Table 9. Band gap of some solids
Material	$E_g$ (eV)
CeCoSi3	0
CeRhSn2	0
CrOCl	2.8
KBa2SnS4Cl	2.3
CsTl0.9Cl3	2.5
Cs4Cd(BiCl6)2	3.2